Laboratory data

compound	formation enthalpy (experimental) [kJ/mol]
AlI3 (P21/c, 298.15 K)	-314
Mo3Si (Pm-3n, 298 K)	-125
ZnFe2O4 (Fd-3m, 298.15 K)	-1190
CsN3 (I4/mcm)	-9.9
GeSe2 (P21/c, by combustion calorimetry in fluorine)	-102
RhSb3 (Im-3, give or take 0.022, by direct synthesis calorimetry)	-140
N2O5 (P63/mmc, 298 K)	-43
NdGa2 (P6/mmm)	-216
MnH10SO9 (P-1, at 298 K)	-2550
HfGa3 (I4/mmm, 298 K)	-170
Al2Se3 (Cc, 298 K)	-569
GeP (C2/m, 298 K)	-25